Cu3V2O8's bandgap is 2.0 eV. Going from Ba3In2Cu2S2O5 to BaCeCuS3, the bandgap rises from 1.77 eV to 1.8 eV. Take the bandgap of Cu3SbSe3 to be 0.95 eV. What is the bandgap of Rb2Gd4Cu4S9? It is 1.94 eV. How wide is the bandgap in CsCuCe2S6? It's 2.0 eV.